| Compound | $E_g$ (eV) |
|---|---|
| PbIn₆Te₁₀ | 1.08 |
| InAs0.66P0.34 | 0.7 |
| indium(III) antimonide (InSb) | 0.17 |
| Ba₂BiInSe₅ | 1.4 |
| Cu0.8Ag0.2In5S8 | 1.34 |
| Ca₂InN | 0 |